Measured properties

[experimental] Au (Fm-3m, at 293 K): resistivity = 2.21 μΩ cm
[experimental] CeCuAl3 (I4mm, tetragonal BaNiSn3 type, along c, 295 K): resistivity = 36.6 μΩ cm
[experimental] Fe7S8 (C2/c, monoclinic 4C pyrrhotite, 300 K): resistivity = 320 μΩ cm
[experimental] RuO2 (P42/mnm, along c, 295 K): resistivity = 36 μΩ cm